Some typical values of the band gap are 2.17 eV for K2TeBr6, 5.0 eV for C10H8, 2.73 eV for C22H22N2O2S2 and 0 eV for Nb2CS2.